Some typical values of the energy gap are 2.6 eV for MnZn(GeN₂)₂, 0.31 eV for MnSb₂Se₄, 0 eV for Mn₅SiB₂ and 1.9 eV for BaMnSnS₄.